Table 2. Band gap of some solids
Material	E_g (eV)
Cs₂AgF₄	2.2
CsAgPSe₃	2.55
AgIn₅Te₈ (alloy)	0.99
silver periodate (AgIO₄)	1.69
silver iodate (AgIO₃)	3.4
Ag₂ZnSiS₄	3.28
RbAgSe₄	1.58
cesium silver antimony bromide	1.64
silver sulfite	3.31
AgScO₂	3.8